Some typical values of the gap are 1.43 eV for Cu3Cd2In3S8, 2.29 eV for Cu0.635Ga0.62Ge0.375S2, 2.29 eV for CuSm3GeS7, 3.0 eV for CuI, 1.53 eV for CuInS2 and 3.52 eV for Cu6Si6O18.